The bandgap of B12Sc is 0 eV, as it is metallic.

Re7B3 is metallic, so its bandgap is 0 eV.

Boron monophosphide (BP) possesses a bandgap of 2.0 eV.

YRu2B2C has a bandgap of 0 eV. It is a metal.

MgAlB4 is a metal, with no bandgap.

YSeBO2 ($E_g$ = 3.45 eV) is a wide-gap material.

Dysprosium nickel borocarbide is a metal, with no bandgap.

Boron carbide (B4C) has a 2.09 eV bandgap.

CeCo12B6 is metallic, so its bandgap is 0 eV.

What is the bandgap of B2LaRh3? It has none, as it is a metal.